Bandgap
- strontium magnesium tungstate (Sr₂MgWO₆): 3.6 eV
- magnesium fluoride (MgF₂): 12.2 eV